Band gap
- NiPS3: 1.6 eV
- AgBi(PSe3)2: 1.4 eV
- Rb3AuP2Se8: 2.22 eV
- La6Ni6P17: 0 eV
- NaB3P2S10: 3.42 eV
- Sn2P2Se6: 1.73 eV
- CsCuPSe3: 2.44 eV
- KSrPS4: 3.92 eV
- Ni3P: 0 eV
- CsPbPSe4: 2.08 eV